CsCe2CuSe4 (E_g = 1.55 eV) is a semiconductor. For PbTe0.45Se0.35S0.2, E_g = 0.34 eV. SnS1.2Se0.8 is a semiconductor with a band gap of 1.71 eV. For Ga2Se0.6Te2.4, E_g = 1.2 eV. Cu2ZnSn0.8Si0.2Se4 exhibits a band gap of approximately 1.3 eV. The accepted value for the band gap of K2FeGe3Se8 is about 1.95 eV. Se (hexagonal) has a 1.8 eV band gap. The accepted value for the band gap of CuGaSSe is 2.08 eV. Sr2V2Se3O13 is characterized by a band gap of 2.96 eV. What is the band gap of LiIn2CuSe4? It is around 1.5 eV.